Ag2BaGeSe4 is a semiconductor with a bandgap of approximately 1.57 eV. Mg2Ge0.2Si0.8 is a semiconductor with a bandgap of 0.79 eV. For Cu2.06Zn1.02Ge0.57Si0.41Se4, $E_g$ = 1.54 eV. Take the bandgap of Ge(SeO3)2 to be 5.27 eV. With a bandgap of around 2.41 eV, Li2PbGeS4 is a semiconductor. CuGe2P3 is known to have a bandgap of about 0.9 eV.